Mn0.47Zn0.53SiN2 is characterized by a band gap of 3.8 eV. It takes 0.28 eV to lift an electron across the band gap of MnP4 (C2/c).